Measured properties

As measured, Bi4Ti3O12 (Pc, powder, monoclinic B1a1 ferroelectric Aurivillius n=3, B1a1 setting, 293 K) is found to have a unit cell of a = 5.445 Å, b = 5.409 Å, c = 32.85 Å.
Zr0.5Nb0.5Ni2Ga (Fm-3m, 300 K) was studied experimentally, and its unit cell equals a = 5.99 Å.